Mn2Ga2S5
Band gap: 1.58 eV

Tl3VS4
Band gap: 1.8 eV

Ba3In2O5Cu2S0.5Se1.5
Band gap: 1.44 eV

Cu2MgSnS4
Band gap: 1.6 eV

SrS
Band gap: 4.1 eV

Na2SrSnS4
Band gap: 3.12 eV

LaS0.513Se0.487F
Band gap: 2.35 eV

Cu3YS3
Band gap: 1.78 eV

ReSeS
Band gap: 1.39 eV

Sr2CoGe2S6O
Band gap: 2.77 eV